Table 2. Gap of some solids
Material	E_g (eV)
Pb₃Nb₄O₁₃	2.95
PbFe₂Te₄	0.55
Pb₂Ge(SeO₃)₄	4.1
BaPb₃	0